BaGe₇P₁₂ is a semiconductor. Its bandgap is 1.6 eV.

Cu₂BaSnSe₃S is a semiconductor whose bandgap is 1.55 eV.